Reported measurements

- PbTiO3 (P4mm, along c): static permittivity (experimental) 34